Measured properties

Ge2Sb2Te5 (P-3m1, film) | lab-measured | longitudinal speed of sound 3.3 km/s
Ni (Fm-3m, polycrystal, 295 K) | lab-measured | longitudinal speed of sound 6.04 km/s
Cu2.91Ag0.09SbSe4 (I-42m, 97.8% dense, 295 K) | lab-measured | longitudinal speed of sound 3.896 km/s
Al0.995Fe0.005HO2 (Pnma) | lab-measured | longitudinal speed of sound 9.42 km/s